The band gap of In1.6Ga0.4HgSe4 (1.69 eV) is narrower than that of Hg₃AsS₄Cl (2.41 eV).